| Material | $E_g$ (eV) |
|---|---|
| thorium(IV) phosphide (Th₃P₄) | 0.43 |
| ThSeO | 1.65 |
| RhSi₃Th | 0 |
| Pb₃Th | 0 |
| Th₃Al₂ | 0 |
| SeTh | 0 |